Some typical values of the energy gap are 1.5 eV for Sr₂CuO₃, 3.4 eV for CuCl, 2.8 eV for Cu₂SrGeS₄, 3.74 eV for Cs₅Cu₃Cl₆I₂, 1.7 eV for KHfCuS₃ and 1.95 eV for Cu₂BaSnS₄.